LiGaSiS4 has a 4.11 eV gap.

The accepted value for the gap of TlTaS3 is 0.78 eV.

Calcium thioaluminate (Eg = 4.63 eV) is a wide-gap material.

For lanthanum monosulfide, the gap is zero.

The valence and conduction bands of Tl2SnS3 are separated by 1.44 eV.

For Mg(ScS2)2, the gap is 3.0 eV.